The gap is 1.35 eV for Hf2Se3S, 0.33 eV for Tb4Ti(SeO)4, 0 eV for Nb5Se4, 1.35 eV for YbSe, 2.05 eV for GaSe, 2.06 eV for Bi2Pd(SeO3)4, 1.8 eV for AgGaSe2, 1.69 eV for Ce4Se3O4, 2.22 eV for BaGa2GeSe6 and 3.6 eV for Gd2SeO2.